Laboratory data

| compound | exciton binding [eV], lab-measured |
|---|---|
| LaCuSeO (P4/nmm, roughly, by optical spectroscopy, on an epitaxial film) | 0.05 |
| ZnS (F-43m) | 0.04 |
| ZnS (P63mc, at room temperature, by spectroscopic ellipsometry, on a film) | 0.041 |